Experimental results

compound & method & unit cell \\
\hline
InAs0.4P0.6 (F-43m, 300 K) & experiment & a = 5.954 Å \\
Tl2MnSnTe4 (I-42m) & experiment & c = 7.108 Å \\
Sb2Te1.45Se1.55 (R-3m) & experiment & a = 4.156 Å, c = 29.772 Å \\
ScGaNi2 (Fm-3m) & experiment & a = 6.025 Å, 13.67 Å³ per atom \\
BiOBr (P4/nmm, powder) & experiment & c = 8.117 Å \\
Ba2CeC3O9F (P21/m) & experiment & 13.55 Å³ per atom \\
BaTeO4 (P21/c, 295 K) & experiment & a = 5.908 Å, b = 5.019 Å \\
GaNi2BO5 (Pbam) & experiment & a = 9.2 Å, b = 12.154 Å, c = 2.986 Å, 9.27 Å³ per atom \\